Values from experiment

Hf3Ge (P42/n, polycrystal) by measurement -> Vickers hardness 8 GPa
MgCO3 (R-3c, load 0.98 N) by measurement -> Vickers hardness 4.33 GPa
Pt0.958In0.042 (Fm-3m, load 9.81 N) by measurement -> Vickers hardness 1.43 GPa
GeTe (R3m) by measurement -> Vickers hardness 1.2 GPa
Sc2Ir4Pd2B (Fm-3m) by measurement -> Vickers hardness 8.44 GPa
SrRuO3 (Pnma, polycrystal, 97% dense, load 9.8 N) by measurement -> Vickers hardness 10.31 GPa
SmGa2S4 (Fddd, polycrystal) by measurement -> Vickers hardness 2.8 GPa
NiS2 (Pa-3, load 0.98 N) by measurement -> Vickers hardness 7.29 GPa